Table 5. Band gap of some solids
Material	Eg (eV)
LaNi3Cu2	0
Cu6Si6O18	3.52
CsCuS6	2.2
BaGdCuSe3	1.96
copper aluminum disulfide (CuAlS2)	3.5
Cu5Zn8	0
Cu2PbO2	1.7
Sr2ScO3CuSe	2.95
Cu2.07Zn1.06Ge0.86Si0.10Se4	1.36
copper diphosphide	1.55